Band gap
- Cu₅Zn₈: 0 eV
- Ba₃In₂Cu₂S₂O₅: 1.77 eV
- Ti₂CuS₄: 0 eV
- CuTe₂Br: 1.2 eV
- Sr₂Cu(ClO)₂: 2.0 eV
- Cu0.9Ni0.1: 0 eV
- KCu₃S₂: 1.46 eV
- Cu₃PSe₄: 1.35 eV
- Cu3NbS3.4Se0.6: 2.44 eV
- Sr₃Sc₂Cu₂Se₂O₅: 2.9 eV